Table 2. Band gap of some solids
Material	E_g (eV)
dilanthanum tritelluride (La₂Te₃)	1.4
tellurium(IV) oxide	3.8
dibismuth tritelluride	0.15
Cd0.245Hg0.755Te	0.14
Zn₃Pb₃TeP₂O₁₄	4.9
beryllium telluride	2.8